Na₂In₂GeSe₆ is characterized by a bandgap of 2.47 eV.

For NaNO₂, Eg = 3.14 eV.

NaZrCuS₃ is a semiconductor whose bandgap is 1.4 eV.

The bandgap of RbTaN₂ is about 2.5 eV.